Bandgap
- CaGaSi: 0 eV
- gallium antimonide (GaSb): 0.7 eV
- Gd3Ga3Al2O12: 5.96 eV
- manganese selenogallate (MnGa2Se4): 2.5 eV